Reported measurements

formula, source, value [eV]
"Sb2Se3 (Pnma, film): Depth below the conduction band minimum of electron trap E1 in Sb2Se3, assigned to the Se vacancy on the site the authors call Se2 (assignment by comparison with earlier DFT; site coordination not stated)", lab-measured, 0.24
InP (F-43m): Depth of the Ti4+/Ti3+ deep donor level below the conduction band minimum in Ti-doped n-type InP; positive means inside the gap, lab-measured, 0.56
GaN (P63mc): bowing of the gap in AlxGa1-xN, lab-measured, 1.3
"RbI (Fm-3m): Peak photon energy of the broad F' absorption band (I vacancy holding two electrons, the negatively charged vacancy) in RbI", lab-measured, 1.2